CsTe2O6
Bandgap: 1.36 eV

Ba2CoWO6
Bandgap: 2.46 eV